Experimental results

CoV2O6 (P-1, powder, 2 K) was studied experimentally, and its unit cell equals a = 4.81 Å.

As measured, K4RuN6O12 (R-3) is found to have a unit cell of a = 7.57 Å, c = 22.21 Å, 16.0 Å³ per atom.

As measured, GaCuS2 (F-43m) is found to have a unit cell of a = 5.31 Å.

As measured, H5C5NO (P41212, 295 K) is found to have a unit cell of a = 5.66 Å, c = 13.64 Å, 9.1 Å³ per atom.

As measured, PrInAu2 (Fm-3m) is found to have a unit cell of a = 7.05 Å.

C5H9O2N6Cl (P21, 173 K) was studied experimentally, and its unit cell equals 10.4 Å³ per atom.

As measured, Y5Bi3 (Pnma) is found to have a unit cell of a = 8.19 Å, b = 9.42 Å, c = 11.98 Å, 28.9 Å³ per atom.

BaCo2Al9 (P6/mmm) was studied experimentally, and its unit cell equals a = 7.92 Å, c = 3.97 Å.